The valence and conduction bands of thorium(IV) oxide (ThO₂) are separated by around 5.75 eV.

Another example is thorium nitride chloride, with a band gap of 3.79 eV.